Barium monoselenide (BaSe) is a wide-gap material with a bandgap of 3.7 eV.

The bandgap in GaSe0.32Te0.68 amounts to approximately 1.77 eV.

CuInS1.2Se0.8 possesses a bandgap of about 1.16 eV.

CsHgGdSe3 has a bandgap of 2.54 eV.

Take the bandgap of Hg3Se2Cl2 to be approximately 3.2 eV.

BaGa2SiSe6 is a semiconductor. Its bandgap is 2.88 eV.

The valence and conduction bands of EuErCuSe3 are separated by 1.79 eV.

The bandgap of Pd4Se is 0 eV, as it is metallic.

Ag2BaSiSe4 has a 1.83 eV bandgap.

Pb2TiOF(SeO3)2Cl exhibits a bandgap of 3.34 eV.